Consider CuCrO₂, which has a band gap of around 3.2 eV.

Take the band gap of BiCuSO to be around 1.07 eV.

Take the band gap of NaZrCuS₃ to be about 1.4 eV.

Ba₃In₂Cu₂S₂O₅ is a semiconductor with a band gap of 1.77 eV.

KCu₄S₃ is a metallic conductor, and has no band gap.

The conduction band of Cu₂Ga₄Te₇ lies 1.04 eV above its valence band.

Sr₂ZnCu₂(SeO)₂ has a band gap of 2.16 eV.

SrCuO₂ is known to have a band gap of 1.42 eV.

Sr₂InO₃CuSe is known to have a band gap of 1.88 eV.

Cu0.75Ni0.25 is a metal, with no band gap.